Forbidden gap
- U2RhIn8: 0 eV
- InS: 1.9 eV